Bi3TiNbO9 is characterized by a bandgap of 3.1 eV. E_g(Ti0.99Sn0.01O2) = 3.32 eV.